- BaSO4 (Pnma, for ³³S, by solid-state NMR, for S): quadrupole coupling (measured) 1.76 MHz
- LaAlO3 (R-3c, give or take 0.4, for ¹³⁹La, by nuclear magnetic resonance, on a powder, for La): quadrupole coupling (measured) 7.1 MHz
- GaN (P63mc, for ¹⁴N, at 296 K, on a film, for N): quadrupole coupling (measured) 0.0241 MHz
- NaReO4 (I41/a, for ¹⁸⁷Re, at 291.8 K, by nuclear quadrupole resonance, on a powder, for Re): quadrupole coupling (measured) 284.54 MHz
- Sc (P63/mmc, for ⁴⁵Sc, at 293 K, by nuclear magnetic resonance, on a polycrystal, for Sc): quadrupole coupling (measured) 2.02 MHz
- KHCO3 (P21/c, give or take 0.2, for ³⁹K, by nuclear magnetic resonance, for K): quadrupole coupling (measured) 1.5 MHz
- LiAlH4 (P21/c, for ²⁷Al, for Al): quadrupole coupling (measured) 3.9 MHz
- SrSO4 (Pnma, for ⁸⁷Sr, by solid-state NMR, on a powder, for Sr): quadrupole coupling (measured) 28.3 MHz